Values from experiment

CaFe2As2 (Fmmm, orthorhombic to collapsed tetragonal (ThCr2Si2-type), 50 K): orthorhombic to collapsed tetragonal, hydrostatic, increasing pressure; lower bound of 350-400 MPa range | lab-measured | value 350 MPa